For lutetium sesquisulfide, the band gap is 3.18 eV. Nickel subsulphide (Ni3S2) has a band gap of 0 eV. It is a metal. Tl2SnS3 is a semiconductor. Its band gap is 1.44 eV. Nb3S4 has no band gap: it is a metal. The band gap of Ba3Sc2Cu2S2O5 is about 3.27 eV. The valence and conduction bands of HfS1.2Se0.8 are separated by around 1.66 eV. Ag1.5Cu1.5PS4 has a band gap of 2.37 eV. For RbEr2AsS7, the band gap is 2.42 eV. CeTmS3 has a band gap of around 1.3 eV. Ni3Bi2S2 is a metallic conductor, and has no band gap.